| Material | E_g (eV) |
|---|---|
| Ag₂ZnSiS₄ | 3.28 |
| Cu₂ZnSnSe₄ | 1.0 |
| Zn(IO₃)₂ | 3.9 |
| ZnSe | 2.7 |
| ZnGeP₂ | 2.2 |
| BaZn₂As₂ | 0.23 |
| ZnCdSe₂ | 2.1 |
| Cu1.93Zn0.98Si1.03Se4 | 2.22 |
| ZnCd₄Te₅ | 1.64 |
| Sr(ZnN)₂ | 1.6 |